V3Pd
Band gap: 0 eV

CePd2In
Band gap: 0 eV

AsPd2
Band gap: 0 eV

LiPd2Ge
Band gap: 0 eV

CuPd
Band gap: 0 eV

Ge2Pd2Yb
Band gap: 0 eV